BiI0.3Br0.7 is a narrow-gap material whose bandgap is 0.2 eV. Rb₃Sb₂Br₉ (E_g = 2.48 eV) is a semiconductor. CsSnBrCl₂ has a bandgap of 2.42 eV. Cs₂BiAgBr₆ has a 2.19 eV bandgap. Ba1.812H2.618Br has a 3.1 eV bandgap. How wide is the bandgap in Cs₃Sb₂Br₉? It's approximately 2.36 eV.